Table 8. Bandgap of some solids
Material	E_g (eV)
LaScO3	6.0
La3Se4Cl	1.75